The valence and conduction bands of barium titanate (BaTiO₃) are separated by about 3.22 eV.

The accepted value for the band gap of Ba₂SrSc₂Cu₂S₂O₅ is approximately 3.12 eV.

Ba₂SnS₅ exhibits a band gap of 2.38 eV.

With a band gap of 4.9 eV, BaYSi₄N₇ is a wide-gap material.

BaCo₂As₂ is a metal (E_g = 0 eV).

BaGa₂SnSe₆ is known to have a band gap of 1.95 eV.